Values from experiment

Experiments find that Ho2Ru2O7 (Fd-3m, of the Ru moments, by specific heat, on a powder, for Ru) has a Néel temperature of 95 K.
Experiment gives AgGdSi (P-62m, by magnetometry, on a polycrystal) a Néel temperature of 13.4 K.
Experiments find that CoF2 (P42/mnm, by inelastic neutron scattering, on a powder) has a Néel temperature of 38 K.
Experiments find that NaCr(SiO3)2 (C2/c, by neutron diffraction, on a powder) has a Néel temperature of 3.4 K.
Experiments find that U3O8 (Amm2) has a Néel temperature of 25 K.
Experiment gives Fe2As (P4/nmm, by differential scanning calorimetry, on a single crystal) a Néel temperature of 353 K.
Experiment gives UCu5 (F-43m, by magnetic susceptibility, on a polycrystal) a Néel temperature of 15.5 K.
Experiments find that CeMnSi (P4/nmm, roughly, of the Mn moments, by electrical resistivity, on a single crystal, for Mn) has a Néel temperature of 240 K.
Experiment gives GdGa2 (P6/mmm) a Néel temperature of 23.6 K.
Experiments find that CEr2Fe2Si2 (C2/m, of the Er moments, on a polycrystal, for Er) has a Néel temperature of 4.8 K.
Experiment gives Ba4CeMn3O12 (R-3m, roughly, of the Mn moments, by magnetic susceptibility, on a polycrystal, for Mn) a Néel temperature of 7.75 K.
Experiments find that Cr2ErSi2 (I4/mmm, of the Cr moments, for Cr) has a Néel temperature of 692 K.